OsW has a forbidden gap of 0 eV. It is a metal.

For nickel tungsten oxide, the forbidden gap is about 2.97 eV.

La3WO6Cl3 is a wide-gap material with a forbidden gap of 3.84 eV.

With a forbidden gap of 1.7 eV, SnWO4 (α) is a semiconductor.

K3WO3F3 is a wide-gap material. Its forbidden gap is around 4.3 eV.

Mo0.91W0.09Te2 (E_g = 0.98 eV) is a semiconductor.

Tungsten semicarbide has a forbidden gap of 0 eV. It is a metal.

For tungsten diboride, the forbidden gap is zero.

Tricalcium tungstate (Ca3WO6) exhibits a forbidden gap of 3.6 eV.

For lanthanum tungsten nitride, the forbidden gap is 1.2 eV.